Values from experiment

Q: What standard entropy has been measured for FeHO2 (Cmc21, at standard temperature, from the subambient heat capacity)?
A: 65 J/(mol K).

Task: give the experimental result for InSb (F-43m, 298.15 K).
Answer: standard entropy 86 J/(mol K)

Q: What standard entropy has been measured for RbBO2 (R-3c, 298.15 K)?
A: 94 J/(mol K).

Task: give the experimental result for TlCl (Pm-3m, 298.15 K).
Answer: standard entropy 111 J/(mol K)

Q: What standard entropy has been measured for MgH8SO8 (P21/c, powder, 298.15 K)?
A: 254 J/(mol K).

Task: give the experimental result for Cu12Sb4S13 (I-43m, give or take 1, at 298 K, by electromotive force measurements).
Answer: standard entropy 1090 J/(mol K)

Q: What standard entropy has been measured for Fe3C (Pnma, 298.15 K)?
A: 105 J/(mol K).

Q: What standard entropy has been measured for In (I4/mmm, 298.15 K)?
A: 58 J/(mol K).